Table 3. Band gap of some solids
Material	E_g (eV)
RbZn2BBr2O3	5.79
gadolinium manganite	1.2
La3TaO7	4.6
gadolinium aluminum garnet	5.87
SrBi2O6	1.93
Bi12TiO20	3.1
RbSc(SeO3)2	4.9
HoFe0.5Cr0.5O3	1.94
strontium pyroantimonate	4.0
Lu0.5Tb0.5VO4	3.0